$E_g$(Ba3(VO4)2) = 3.8 eV.

For distrontium titanate (Sr2TiO4), the band gap is 3.52 eV.